It takes 0.89 eV to lift an electron across the bandgap of Sr3.00N0.97O0.050Bi1.060. With a bandgap of 1.07 eV, BiCuSO is a semiconductor.